The conduction band of KSc(SeO3)2 lies approximately 5.4 eV above its valence band. It takes about 0.86 eV to lift an electron across the bandgap of SnS0.1Se0.9.